The valence and conduction bands of CsCdAuS2 are separated by 3.06 eV. Lithium indium sulfide has a wider bandgap (3.57 eV) than EuScCuS3 (1.63 eV). The bandgap of Pb7S2Br10 is 2.0 eV.